How wide is the band gap in Cs₂Tl₂Cl₆? It's around 2.5 eV. The accepted value for the band gap of Tl₄GeSe₄ is 1.6 eV. In0.75Tl0.25 is metallic, so its band gap is 0 eV. Another example is Tl₂Au₄S₃, with a band gap of around 1.63 eV. Tl₂Te₃ (E_g = 0.7 eV) is a semiconductor. The conduction band of Cs₂AgTlCl₆ lies approximately 1.96 eV above its valence band. Tl₃AsS₄ has a band gap of 1.8 eV. What is the band gap of Tl₅Te₃? It has none, as it is a metal. Another example is Sr₂TiO₄, with a band gap of 3.52 eV. Er₂Ti₂S₂O₅ is known to have a band gap of 1.94 eV.